| Crystal | Bandgap (eV) |
|---|---|
| hafnium nickel stannide (HfNiSn) | 0.49 |
| zinc tin antimonide (ZnSnSb2) | 0.4 |
| AgGaSnSe4 | 1.7 |
| CsSnBr2Cl | 2.1 |
| TlSn2I5 | 2.14 |
| Pd2Sn | 0 |